For CsCuS6, the band gap is around 2.2 eV. Another example is CsZnAgS2, with a band gap of 2.12 eV.